Reported measurements

## Te (P3121, at 5000 nm, in the basal plane, 295 K)
Experimental results
refractive index: 4.9

## Pb0.516Cd0.398Sr0.085F2 (Fm-3m, at 632.8 nm, 293 K)
Experimental results
refractive index: 1.7

## BeZn2Se3 (F-43m)
Experimental results
refractive index: 2.4

## Cs2CuS2O14H12 (P21/c, powder, at 589 nm, middle principal value)
Experimental results
refractive index: 1.5

## BO3H3 (P-1, at 589 nm, greatest principal value)
Experimental results
refractive index: 1.5

## Fe2(SO4)3 (R-3, powder, at 589 nm)
Experimental results
refractive index: 1.8

## Mn0.978Fe0.016Mg0.006CO3 (R-3c, at 656 nm, in the basal plane)
Experimental results
refractive index: 1.8

## AlPO4 (P3121, powder, at 589 nm, along c)
Experimental results
refractive index: 1.5

## Ca3Ga2Ge3O12 (Ia-3d, powder, at 589 nm)
Experimental results
refractive index: 1.8

## K2Ni2S3O12 (P213, powder, at 589 nm)
Experimental results
refractive index: 1.6

## Na6S2O8FCl (Fm-3m, at 589 nm)
Experimental results
refractive index: 1.5

## SnPS3 (Pc, at 633 nm, middle principal value)
Experimental results
refractive index: 3